{"formula": "Co3S4 (Fd-3m): Fraction of the tetrahedral (4-fold) cation sites held by Fe in Co2.94Fe0.06S4, as suggested by Mössbauer area ratios. Fe there is assigned as high-spin Fe3+. A random distribution would give 0.02, so Fe prefers this site to the octahedral one", "source": "measured", "value [Fe atoms per tetrahedral site]": 0.032}